Laboratory data

BN (P63/mmc, along c, 295 K) was studied experimentally, and its thermal conductivity of the isotopically enriched crystal equals 3.5 W/(m K).